Reported measurements

Q: What static permittivity has been measured for Ba2CuGe2O7 (P-421m, polycrystal, 97% dense)?
A: 9.4.

Task: give the experimental result for Sr2TiO4 (I4/mmm, ceramic, Ruddlesden-Popper n=1, 300 K).
Answer: static permittivity 37